K2Ti6O13 has a band gap of 3.5 eV.

For Fe2TiO4, Eg = 2.12 eV.

For Sm2Ti2S2O5, Eg = 2.0 eV.

For CoTiO3, the band gap is 2.25 eV.

Cs2TiBr2I4 possesses a band gap of approximately 1.04 eV.

It takes 1.8 eV to lift an electron across the band gap of Sr2Ti0.6Mn0.4O4.

Consider Ti3N4, which has a band gap of approximately 0.93 eV.

The conduction band of BaTiSe3 lies 0.2 eV above its valence band.

TiGa3 is a metallic conductor, and has no band gap.

Eg(ZrTiO4) = 3.65 eV.